Ga(IO₃)₃ has a band gap of 3.94 eV.

What is the band gap of Ag0.65Bi0.45I2? It is around 1.5 eV.

The band gap of Ba1.764H2.529I is around 3.1 eV.

The accepted value for the band gap of Cs₂AgBr₂I is 3.53 eV.

Cu₇GeSe₅I exhibits a band gap of around 1.37 eV.

Sn₂SbS₂I₃ exhibits a band gap of around 1.5 eV.

The band gap in SbTeI amounts to 1.28 eV.

Te₂I ($E_g$ = 0.69 eV) is a semiconductor.

Cs₂TeBr₄I₂ possesses a band gap of about 1.73 eV.

HgI₂ (tetragonal)'s band gap is around 2.13 eV.